Reported measurements

[measured] Sb2Se3 (Pnma): Shortest Sb(2)-X bond (X = S, Se) of the square pyramid at the sulfur end of the Sb2Se3-Sb2S3 series; it shortens continuously from 2.59 angstroms at the selenium end as S replaces Se: value = 2.45 A
[measured] Sn4Au (Ccce): Measured lattice constant b (in the layer plane) of AuSn4 described in the Aea2 structure (space group 41, layers stacked along c); the value itself, not a change from Ccce: value = 6.5162 A
[measured] ZrGe2 (Cmcm, film): Mean second-shell Zr-Zr distance (+/-0.02 A) in C49 Zr(Ge1-xSix)2 with a fraction x = 0.80 of the Ge replaced by Si: value = 3.68 A